Researchers measured Ne (Fm-3m, film) and found that its ionisation energy is 20.3 eV.

Researchers measured SrTiO3 (Pm-3m, surface, (001) face, cubic perovskite) and found that its ionisation energy is 7.5 eV.

When Cu2O (Pn-3m, surface, (111) face, cuprite, simple cubic, 300 K) is measured, the ionisation energy is 5.62 eV.

Researchers measured ZrS0.8Se1.2 (P-3m1, (001) face) and found that its ionisation energy is 6.54 eV.

When CuSbS2 (Pnma, film, chalcostibite) is measured, the ionisation energy is 4.98 eV.

When CdS (P63mc) is measured, the ionisation energy is 7.26 eV.

When CsPbBr3 (Pnma, film, orthorhombic perovskite) is measured, the ionisation energy is 5.61 eV.

Researchers measured Ta3N5 (Cmcm, nanostructure, orthorhombic) and found that its ionisation energy is 6.2 eV.

When C6H6 (Pbca) is measured, the ionisation energy is 7.58 eV.

When AlSb (F-43m, (110) face) is measured, the ionisation energy is 5.22 eV.

Researchers measured Cs3Sb2I9 (P-3m1, film) and found that its ionisation energy is 5.6 eV.

When SnO2 (P42/mnm, film) is measured, the ionisation energy is 8.2 eV.

Researchers measured Se (P3221, film) and found that its ionisation energy is 5.84 eV.